The accepted value for the bandgap of Li₃N is about 2.2 eV. The bandgap in LiF amounts to 13.7 eV. LiLaMgWO₆ is known to have a bandgap of 3.7 eV. Li₃GaP₂ is a semiconductor. Its bandgap is 2.18 eV.